Reported measurements

In the laboratory, Fe2Mo3O8 (P63mc, along c) shows an electronic permittivity of 5. According to lab measurements, PbS (Fm-3m) has an electronic permittivity of 17. According to lab measurements, HfSe2 (P-3m1, in the basal plane) has an electronic permittivity of 7.2. In the laboratory, MnWO4 (P2/c, monoclinic wolframite-type, along c, 10 K) shows an electronic permittivity of 6.2. According to lab measurements, ZnCr2Se4 (Fd-3m, antiferromagnetic distorted spinel) has an electronic permittivity of 7.8. In the laboratory, GaAs (F-43m) shows an electronic permittivity of 11. In the laboratory, TlGaSe2 (C2/c, in the basal plane, 300 K) shows an electronic permittivity of 7.8. In the laboratory, AlN (P63mc, film, hexagonal wurtzite, 300 K) shows an electronic permittivity of 4.8. According to lab measurements, Bi2Te3 (R-3m, along c) has an electronic permittivity of 50. In the laboratory, SiO2 (P43212, in the basal plane) shows an electronic permittivity of 2.2. According to lab measurements, KI (Fm-3m) has an electronic permittivity of 2.7. In the laboratory, Y2SiO5 (C2/c, middle principal value) shows an electronic permittivity of 3.1. According to lab measurements, CsBr (Pm-3m) has an electronic permittivity of 2.8. In the laboratory, YTiO3 (Pnma, along a, 25 K) shows an electronic permittivity of 4.1. According to lab measurements, InAs (F-43m, doped, zinc blende, 300 K) has an electronic permittivity of 12. In the laboratory, Mg0.94Fe0.06O (Fm-3m, rocksalt solid solution, 295 K) shows an electronic permittivity of 3.1.